Table 8. Bandgap of some solids
Material	E_g (eV)
tricalcium tungstate	3.6
barium indium oxide	2.94
strontium chromate (SrCrO₄)	2.44
gadolinium titanate	3.5